Experimental results

Researchers measured Si(NiO2)2 (Pnma, 293 K) and found that its elastic constant C22 is 253 GPa.

Researchers measured TiSi2 (Fddd) and found that its elastic constant C22 is 318 GPa.

Researchers measured KGd(WO4)2 (C2/c) and found that its elastic constant C22 is 172 GPa.